Table 9. Band gap of some solids
Material	E_g (eV)
FePS	0.25
As0.41P0.59	0.19